Laboratory data

Q: What Néel temperature has been measured for CeCuSn (P63mc, from the heat capacity, on a polycrystal)?
A: 8.6 K.

Q: What Néel temperature has been measured for KFe2Se3 (Cmcm, roughly, by neutron diffraction, on a polycrystal)?
A: 250 K.

Task: give the experimental result for NaOsO3 (Pnma).
Answer: Néel temperature 410 K

Q: What Néel temperature has been measured for Ho3ScO6 (R-3, with some scandium missing, by heat capacity, on a powder)?
A: 4.1 K.

Q: What Néel temperature has been measured for Ge2LuMn2 (I4/mmm)?
A: 453 K.

Q: What Néel temperature has been measured for NiF2 (P42/mnm, on a bulk sample)?
A: 73 K.

Task: give the experimental result for DyTiSi (P4/nmm, of the Dy moments, for Dy).
Answer: Néel temperature 170 K

Q: What Néel temperature has been measured for K2CuSO4Cl2 (Pnma, from the heat capacity, on a single crystal)?
A: 0.077 K.

Task: give the experimental result for CeAgAs2 (Pbcm, from the heat capacity, on a single crystal, though others report a first transition at 6 K).
Answer: Néel temperature 4.9 K

Q: What Néel temperature has been measured for GdPdSb (P63mc, by magnetic susceptibility and resistivity)?
A: 15.5 K.

Task: give the experimental result for SrMn2P2 (P-3m1, by magnetic susceptibility, on a single crystal).
Answer: Néel temperature 53 K

Q: What Néel temperature has been measured for GdSb (Fm-3m)?
A: 24 K.

Task: give the experimental result for UIrSi3 (I4mm, from the specific heat, on a single crystal).
Answer: Néel temperature 41.7 K

Q: What Néel temperature has been measured for Tm3Cu4Sn4 (C2/m, from the heat capacity, on a polycrystal)?
A: 2.8 K.

Q: What Néel temperature has been measured for Mn(SbO2)2 (P42/mbc)?
A: 55 K.

Q: What Néel temperature has been measured for LiLa2RuO6 (P21/c, from heat capacity and NMR)?
A: 24 K.

Q: What Néel temperature has been measured for Ge2Ho2Mg (P4/mbm)?
A: 14 K.